Laboratory data

Experiment gives RhGe (P213, at low temperatures, from the heat capacity, on a single crystal) a Sommerfeld coefficient of 0.4 mJ/(mol K²).
Experiments find that URu2Si2 (I4/mmm, roughly, in the hidden-order phase, from the specific heat) has a Sommerfeld coefficient of 65 mJ/(mol K²).
Experiment gives O4RhSr2 (I41/acd, from 1.5 to 7 K, from the heat capacity, on a single crystal) a Sommerfeld coefficient of 17.7 mJ/(mol K²).
Experiment gives LaOs4P12 (Im-3, at low temperatures, from the heat capacity, on a polycrystal) a Sommerfeld coefficient of 20 mJ/(mol K²).
Experiment gives La7Ni3 (P63mc) a Sommerfeld coefficient of 44 mJ/(mol K²).
Experiments find that PtSbS (P213, from 2 to 4.5 K, from the heat capacity, on a polycrystal) has a Sommerfeld coefficient of 4.22 mJ/(mol K²).
Experiment gives K(NiSe)2 (I4/mmm, with a mass enhanced only at low temperatures, from 2 to 10 K, by heat capacity, on a powder) a Sommerfeld coefficient of 44 mJ/(mol K²).
Experiments find that PuPd3 (Pm-3m, in the antiferromagnetic state, from 2 to 8 K, by relaxation calorimetry, on a polycrystal) has a Sommerfeld coefficient of 75 mJ/(mol K²).
Experiments find that AlNiU (P-62m) has a Sommerfeld coefficient of 160 mJ/(mol K²).
Experiments find that LaRu4P12 (Im-3, from the heat capacity) has a Sommerfeld coefficient of 44.4 mJ/(mol K²).
Experiments find that LaNiO3 (R-3c, on a single crystal) has a Sommerfeld coefficient of 11.7 mJ/(mol K²).
Experiments find that La7Ir3 (P63mc, below 5 K, by heat capacity, on a single crystal) has a Sommerfeld coefficient of 49.6 mJ/(mol K²).